K3Ta3B2O12 has a band gap of about 4.0 eV. Ba2V2O7 is characterized by a band gap of about 3.09 eV. With a band gap of 1.9 eV, SmZnAsO is a semiconductor. BiB2O4F is known to have a band gap of 4.43 eV.